The band-gap energy is 3.71 eV for BaBiClO2, 1.2 eV for FeZnMo3O8, 1.9 eV for copper niobate (CuNb2O6) and 5.93 eV for KZn2BO3Br2.